Band gap
- Cs2Sn0.5Ti0.5Br6: 1.82 eV
- caesium cadmium bromide (CsCdBr3): 4.1 eV